[experimental] Ti2GeC (P63/mmc, polycrystal): Pressure up to which the hexagonal structure persists on compression with no phase transition (the highest pressure reached, so a lower bound on its stability): value = 49 GPa